Laboratory data

## C17H13FN2S (P-1, 293 K)
Experimental results
unit cell: 10.8 Å³ per atom

## YbAgSn (P-6m2)
Experimental results
unit cell: a = 4.79 Å, c = 10.87 Å, 24.0 Å³ per atom